Experiment gives ReAg2Cl6 (R-3, 293 K) a unit cell of a = 6.573 Å, c = 16.731 Å, 23.19 Å³ per atom.

Experiment gives B2S3 (P21/c) a unit cell of 20.04 Å³ per atom.

Experiments find that U3H2OF12 (Cm, 100 K) has a unit cell of 13.32 Å³ per atom.

Experiments find that Mo3Sb7 (Im-3m, cubic Ir3Ge7-type) has a unit cell of a = 9.559 Å.

Experiment gives K9BiP4S16 (P21212, 273 K) a unit cell of a = 8.926 Å, b = 18.306 Å, c = 9.71 Å, 26.44 Å³ per atom.

Experiment gives ReO3 (P6322) a unit cell of a = 4.848 Å, c = 4.48 Å.

Experiments find that SrSiPt (P213) has a unit cell of a = 6.485 Å.

Experiment gives CuAu4 (Fm-3m) a unit cell of a = 4.012 Å.

Experiments find that Dy2VFeO6 (Pnma) has a unit cell of a = 5.601 Å, b = 7.609 Å, c = 5.302 Å.

Experiment gives C7H4Cl2O (P21/c, 120 K) a unit cell of b = 31.353 Å.

Experiment gives C10H6Br2Cl2CuI2N2 (C2/c, 170 K) a unit cell of a = 8.483 Å, b = 13.075 Å, c = 14.721 Å.

Experiments find that Lu2V2O7 (Fd-3m) has a unit cell of a = 9.933 Å.

Experiment gives H3C5SBrO (P21/c, 100 K) a unit cell of 13.64 Å³ per atom.

Experiment gives UTlB5O11F (P1, 103 K) a unit cell of 12.98 Å³ per atom.

Experiment gives Ba2PbO4 (I4/mmm) a unit cell of a = 4.305 Å, c = 13.273 Å.

Experiments find that Na2UO4 (Pbam, 295 K) has a unit cell of a = 9.762 Å, b = 5.729 Å, c = 3.496 Å.

Experiment gives Sm2Fe14.5Co2.5 (R-3m) a unit cell of a = 8.542 Å, c = 12.434 Å.

Experiment gives Tb2SnS5 (Pbam, 293 K) a unit cell of a = 7.717 Å, b = 11.246 Å, c = 3.806 Å.

Experiment gives Na4LiCa3Be4B10O24F (R-3, 293 K) a unit cell of a = 9.285 Å, c = 38.042 Å, 10.07 Å³ per atom.

Experiments find that C3H6O4N3Cl (Cmc21, 293 K) has a unit cell of a = 6.681 Å, b = 10.441 Å, c = 9.971 Å, 10.23 Å³ per atom.

Experiments find that Sc2Si2O7 (C2/m) has a unit cell of 11.81 Å³ per atom.

Experiment gives Mo2C0.98N0.02 (Pbcn) a unit cell of a = 4.737 Å, b = 6.03 Å, c = 5.2 Å.

Experiments find that H12C6NClO2 (P212121, 298 K) has a unit cell of a = 7.04 Å, b = 7.49 Å, c = 15.281 Å, 9.16 Å³ per atom.

Experiments find that RbAuI3 (C2/m, 200 K) has a unit cell of a = 13.447 Å, b = 7.873 Å, c = 8.767 Å.

Experiment gives Ta4AlC3 (P63/mmc, 293 K) a unit cell of a = 3.112 Å, c = 24.111 Å, 12.64 Å³ per atom.

Experiment gives TlRuF6 (R-3, powder) a unit cell of a = 7.6 Å.

Experiments find that H8AuC2S2N4Cl (C2/c, 293 K) has a unit cell of 12.55 Å³ per atom.

Experiments find that Nd2Ir2O7 (Fd-3m) has a unit cell of a = 10.386 Å.

Experiment gives CoCrFeNi (Fm-3m, face-centered cubic random solid solution) a unit cell of a = 3.56 Å.

Experiments find that Pb0.986Cd0.014Te (Fm-3m, rock salt) has a unit cell of a = 6.456 Å.

Experiments find that Li0.3Na0.7NiO2 (R-3m) has a unit cell of a = 2.941 Å, c = 15.408 Å.

Experiments find that Si3Ru2 (Pbcn) has a unit cell of a = 10.991 Å, b = 8.905 Å, c = 5.495 Å, 13.45 Å³ per atom.